## Pd0.96Pt0.02Bi1.02Ag0.03Se0.94S0.02 (P213, load 0.196 N)
Measured results
Vickers hardness: 2.58 GPa

## Re2C (P63/mmc)
Measured results
Vickers hardness: 17.5 GPa

## Sc2IrPd5B (Fm-3m)
Measured results
Vickers hardness: 5.88 GPa

## NdBRh3 (Pm-3m, polycrystal, load 0.98 N)
Measured results
Vickers hardness: 4.9 GPa

## SiC (F-43m, load 2 N)
Measured results
Vickers hardness: 23 GPa

## TiO2 (I41/amd, load 0.98 N)
Measured results
Vickers hardness: 6.11 GPa

## Ti3SiC2 (P63/mmc, polycrystal)
Measured results
Vickers hardness: 3 GPa

## BN (F-43m)
Measured results
Vickers hardness: 66 GPa